- LaH2 (Fm-3m): Approximate centre of the fundamental vibrational band of interstitial H on octahedral sites in superstoichiometric LaH2+x, below the bands of the regular tetrahedral H, which lie above 90 meV: value (measured) 70 meV
- GaCuSe2 (I-42d): Depth of a deep state seen in photoluminescence of Sn-doped CuGaSe2 crystals, tentatively ascribed to Sn on a cation site (the last of four listed states and four suggested origins); a positive depth, with the reference band edge not stated in the abstract: value (measured) 400 meV
- Y2O3 (Ia-3, powder): Depth below the conduction-band minimum of the donor level of isolated oxygen-bound interstitial hydrogen, measured on its light analogue muonium as an activation energy in a shallow-donor model (uncertainty 9 meV): value (measured) 21 meV
- GaP (F-43m): Ionization energy of the sulfur donor in GaP: depth of its ground state below the conduction band minimum (±1 meV), dilute doping: value (measured) 105 meV
- SnSe2 (P-3m1, polycrystal): Donor ionisation energy (depth below the conduction band edge, positive) in SnSe2 with Cl on 0.1% of Se sites (nominal), 5e18 electrons per cm3 at 300 K; the undoped sample gave 13.97 meV: value (measured) 6.95 meV
- GaSb (F-43m, 80 K): Shift of the fundamental absorption edge to lower energy (positive = red shift) in GaSb doped with 5e17 Ni per cm3 (amount added), relative to undoped GaSb, at 80 K: value (measured) 25 meV
- Ga2O3 (C2/m, film): Activation (binding) energy of the shallow Hf donor in Hf-doped heteroepitaxial beta-Ga2O3 films, from electrical transport; positive means below the conduction-band minimum (Hf amount not stated): value (measured) 47.6 meV
- CdTe (F-43m): Thermal ionisation energy of the acceptor formed by As on a Te site in CdTe: its (0/-) level lies this far above the valence-band maximum (± 3 meV; dilute As, about 1e17 cm-3): value (measured) 88 meV
- MnTe (P63/mmc, 5 K): Overall magnon (spin-wave) bandwidth of MnTe doped with about 3% Li, at 5 K, reduced from 35 meV in undoped MnTe: value (measured) 32 meV
- ZnS (F-43m): Jahn-Teller stabilisation energy of one dilute Cr2+ ion on a Zn site in ZnS: energy gained when its S tetrahedron distorts from Td to tetragonal D2d (positive means lowered), from the optical measurements of Kaminska et al. (1979): value (measured) 37.2 meV
- Si (Fd-3m): Energy of the on-centre (tetrahedral) configuration of dilute, neutral substitutional N in silicon above its <111> off-centre ground state (positive means the off-centre site is more stable): value (measured) 73 meV
- Si (Fd-3m): Ionisation energy of the isolated interstitial (not substitutional) lithium donor in silicon: depth of its ground state below the conduction band minimum, positive downward; dilute limit: value (measured) 33.02 meV
- SiC (F-43m, 6-layer polytype, film, 5 K): Binding (ionisation) energy of the Ga acceptor in cubic 3C-SiC, i.e. its level above the valence-band maximum, at dilute doping, from the N-Ga pair zero-phonon line lying about 86 meV below the N-Al one: value (measured) 337 meV
- NiPS3 (C2/m, nanostructure, 10 layers, 5.5 K): Decrease (red shift) of the 1.476 eV magnetic-exciton photoluminescence line (not the band gap) at the centre of a suspended circular 10-layer membrane, on applying just under 0.1% radial in-plane tensile strain by raising the gate voltage from 0 to 80 V (strain estimated as about 0.07% at 75 V, growing as voltage to the fourth power); positive means the line moves to lower energy: value (measured) 0.18 meV
- CoSb3 (Im-3, polycrystal): Depth of the Ni donor level below the conduction band edge of CoSb3, with 0.1% of the Co replaced by Ni: value (measured) 24.2 meV
- CrB2 (P6/mmm, 5 K): Exchange constant times spin, J1*S, between nearest Cr neighbours in the (0001) plane (2.97 A apart), from measured magnons of the cycloidal state; H = sum of J Si.Sj, positive favours antiparallel spins; uncertainty 1.62 meV: value (measured) 40.52 meV